{"formula": "Cs2SbCl6 (I41/amd, powder): Approximate red shift of the Sb(III)-to-Sb(V) intervalence absorption peaks (near 18000 and 27000 cm-1 at ambient pressure) on compression to 120 kbar (12 GPa); applied pressure, not biaxial strain; a positive value is a shift to lower energy", "source": "lab-measured", "value [kK (1000 cm-1)]": 5}